Table 2. Bandgap of some solids
Material	Eg (eV)
Zn0.59Be0.41Se	3.64
Be₅Os	0
BeS	5.5
BeTe	2.8